Band gap
- BiMnVO5: 1.8 eV
- Ti0.9688V0.0312O2: 3.22 eV